compound	unit cell (experimental)
H2C2N (Pna21, 228 K)	a = 11.665 Å, b = 9.484 Å, c = 3.778 Å, 10.45 Å³ per atom
Bi2Te2SeO10 (C2/c, 173 K)	c = 8.1 Å
La1.2Y0.8MgTi0.998Mn0.002O6 (P21/c)	a = 5.47 Å, b = 5.586 Å
Ba3MgNb2O9 (P-3m1, powder)	a = 5.8 Å, c = 7.09 Å